composition & method & unit cell \\
\hline
SrTbCuTe3 (Pnma, 293 K) & experiment & a = 11.342 Å, b = 4.349 Å, c = 14.433 Å \\
Fe3P4H12N2O16 (P21/c, 173 K) & experiment & 9.66 Å³ per atom \\
V3Ge (Pm-3n, polycrystal) & experiment & a = 4.785 Å \\
Ag3Pd2 (Fm-3m) & experiment & a = 4.001 Å \\